Take the band gap of Ni₂Mo₃O₈ to be around 1.7 eV. NbNi₂Sn is a metal (E_g = 0 eV). NiZr is a metal (E_g = 0 eV). TlNi₂Se₂ is a metal, with no band gap.